## CrSi2 (P6222, polycrystal): Unit-cell volume of CrSi2 made with tin in place of Si at nominal CrSi1.9Sn0.1: practically unchanged from 0.108155 nm3 without tin (0.10806 at nominal Sn0.05, 0.1079 at nominal Sn0.4). The samples hold up to 5% free beta-Sn, so the amount of tin in the lattice is unknown and may be far below nominal
Measured results
value: 0.1082 nm3